Bandgap
- BaCeCuS₃: 1.8 eV
- CeRuSi: 0 eV
- CeAuSb₂: 0 eV
- Ce₃Br(SiS₄)₂: 2.82 eV
- Ce₂S₃: 2.0 eV
- CeAlPd: 0 eV
- Ce: 0 eV
- CeCo₉Si₄: 0 eV
- Ce₃Sb₄Au₃: 0.07 eV
- Ce₂SiS₅: 2.34 eV